Rhenium trioxide has no band gap: it is a metal. Rhenium (Re) is a metallic conductor, and has no band gap. Re₂Y has no band gap: it is a metal. What is the band gap of La₄Re₆O₁₉? It has none, as it is a metal. Re₂Zr is metallic, so its band gap is 0 eV. RbPb₂Cl₅ is a wide-gap material with a band gap of approximately 4.83 eV.